Table 2. Bandgap of some solids
Material	E_g (eV)
Ba₂CoWO₆	2.46
TiO₂ (rutile)	3.0
BaAl₂O₄	5.8
SbNbO₄	3.1